Band gap
- BaHf0.54Zr0.46S3: 1.94 eV
- TlTaS3: 0.78 eV
- CdS (wurtzite): 2.42 eV
- lanthanum sulfofluoride (LaSF): 2.8 eV
- ZnPS3: 3.4 eV
- Ba3Sc2Cu2S2O5: 3.27 eV
- silver antimony sulfide (AgSbS2): 1.72 eV
- Ag2BaSiS4: 2.2 eV
- KZrCuS3: 1.4 eV
- HgTlS2: 1.28 eV